Reported measurements

compound	value (measured) [K/GPa]
Re (P63/mmc): Rise of the melting temperature per GPa of applied pressure (slope dTm/dP, positive means it melts hotter), measured from ambient pressure to 8 GPa	40
ZrN (Fm-3m): Pressure derivative dTc/dP of the superconducting transition temperature of ZrN (negative: Tc falls under compression; pressure range not given)	-0.17